Sb2PbO6 is characterized by a band gap of approximately 3.54 eV.

What is the band gap of Li0.031Ni0.969O? It is around 3.84 eV.

The band gap in sodium bromate (NaBrO3) amounts to about 4.85 eV.

Cu3TiO4 is a semiconductor whose band gap is 2.15 eV.